{"formula": "Fe3O4 (Fd-3m, inverse spinel)", "source": "experimental", "bulk modulus [GPa]": 180}
{"formula": "LiAlSi2O6 (C2/c)", "source": "experimental", "bulk modulus [GPa]": 148}
{"formula": "Y2O3 (C2/m, powder)", "source": "experimental", "bulk modulus [GPa]": 159}
{"formula": "SnSe (Pnma, powder, GeS-type orthorhombic (Phase I), 300 K)", "source": "experimental", "bulk modulus [GPa]": 40}
{"formula": "Pb (Fm-3m, fcc (cF4), 300 K)", "source": "experimental", "bulk modulus [GPa]": 42}
{"formula": "Ti3GeC2 (P63/mmc, powder)", "source": "experimental", "bulk modulus [GPa]": 197}
{"formula": "Al2FeO4 (Fd-3m)", "source": "experimental", "bulk modulus [GPa]": 210}
{"formula": "FeSe2 (Pnnm, marcasite-type orthorhombic, 300 K)", "source": "experimental", "bulk modulus [GPa]": 114}
{"formula": "SnO2 (Pbcn, powder)", "source": "experimental", "bulk modulus [GPa]": 208}